LaCd3P3 exhibits a bandgap of around 0.73 eV. Sr2CdGe2OS6 exhibits a bandgap of about 3.13 eV.